The forbidden gap of NaInS1.5Se0.5 (2.89 eV) is narrower than that of Na₂ZnGe₂S₆ (3.25 eV). NaH₄C₃N₃O₄ is an insulator with a forbidden gap of 5.06 eV. What is the forbidden gap of NaVO₃? It is 3.1 eV.